NaMnPO4
Bandgap: 5.18 eV

PbCO3
Bandgap: 4.4 eV

BeAl2O4
Bandgap: 9.0 eV

Na2Ti6O13
Bandgap: 3.5 eV

Sr2GaNbO6
Bandgap: 3.8 eV

LiNb0.75Ta0.25O3
Bandgap: 4.1 eV